Experimental results

formula, source, value [at% Ni]
"ZrNi2 (Fd-3m): Approximate highest Ni content, as a share of all atoms, at which the cubic Laves phase of Zr(Co1-xNix)2 is stable (x about 0.76). About a quarter or more of the Ni in ZrNi2 must be replaced by Co for this phase to be stable", lab-measured, 51